Table 4. Band gap of some solids
Material	E_g (eV)
UFe₄P₁₂	0.05
Yb₂Ni₁₂P₇	0
BaGe₇P₁₂	1.6
iron tetraphosphide (FeP₄)	0.32
ScV0.1P0.9O4	4.24
TlErP₂Se₆	2.13